Reported measurements

compound & method & value [K/kbar] \\
\hline
HgBr (I4/mmm): Size of the shift of Hg2Br2's tetragonal-to-orthorhombic ferroelastic transition temperature (144 K when unstressed) per kbar of applied stress; the source doesn't say whether the stress is hydrostatic or uniaxial & experiment & 46.8 \\
AlNi3 (Pm-3m): Initial slope of the ferromagnetic Curie temperature of Ni3Al with hydrostatic pressure, dTc/dp (negative: Tc falls from about 41 K at ambient pressure; uncertainty 0.05 K/kbar) & experiment & -0.4 \\
YB6 (Pm-3m): Approximate slope dTc/dp of the superconducting transition temperature with pressure between about 90 and 112 kbar (negative means Tc falls under compression) & experiment & -0.015 \\
Tb (P63/mmc): Temperature shift of Tb's susceptibility curve through its paramagnet to ferromagnet transition per unit uniaxial tensile stress along [0001], 0 to 720 bar, in an 1100 Oe basal-plane field that suppresses the helix (tension raises the ordering temperature) & experiment & 1 \\
Ba(FeAs)2 (I4/mmm): Slope with hydrostatic pressure of the antiferromagnetic spin-density-wave ordering temperature of BaFe2As2 (coupled to the tetragonal-to-orthorhombic transition, 131 K at ambient pressure), measured up to 30.7 kbar; negative means that pressure lowers it & experiment & -0.84 \\
LaAgSb2 (P4/nmm): Slope dT/dP of the upper charge-density-wave ordering temperature (about 210 K at ambient pressure, lattice modulation along a) under hydrostatic pressure up to 7.5 kbar (negative means pressure lowers it) & experiment & -4.3 \\
CaAlSi (P-6m2): Slope dTc/dP of the superconducting transition temperature of 1H-CaAlSi (Tc = 6.50 K at ambient pressure) under quasi-hydrostatic pressure up to about 10 kbar, not biaxial strain; negative means that Tc falls, linearly, on compression & experiment & -0.03 \\
Cr (Im-3m): Initial slope dTN/dP of the Neel temperature of Cr (incommensurate spin-density-wave antiferromagnetic order) under hydrostatic pressure; negative means pressure lowers the ordering temperature & experiment & -5.1 \\
MnBi (P63/mmc): Slope with pressure of the ferromagnet's spin-reorientation temperature (in-plane easy direction below it, c axis above; near 90 K at ambient pressure); positive: the temperature rises on compression & experiment & 9.6 \\
NiS (P63/mmc): Slope dTt/dP of the first-order transition temperature of NiAs-type NiS (antiferromagnetic semiconductor-like below, metal above; Tt = 230 K at atmospheric pressure), from the resistivity under hydrostatic pressure up to 7 kbar; negative means pressure lowers Tt and stabilises the metal (uncertainty 0.3 K/kbar) & experiment & -6 \\
Cu3Au (Pm-3m): Slope dTc/dP of the L1_2 chemical order-disorder temperature of Cu3Au with pressure, between 7 and 21 kbar (positive: pressure raises the ordering temperature) & experiment & 2.1 \\